Take the bandgap of Zn4B6O12Se to be around 4.42 eV. Zinc indium telluride possesses a bandgap of 1.4 eV.